Reported measurements

## Sr2CuO3 (Immm): Concentration of free paramagnetic moments (taken as 1 muB each, from the Curie term of the susceptibility) in Sr2CuO3 with 0.2% of Cu replaced by nonmagnetic Pd, up from 0.04% in the undoped crystal; attributed to the cut Cu chain fragments, not to Pd itself
Experimental results
value: 0.14 % of Cu sites (1 muB each)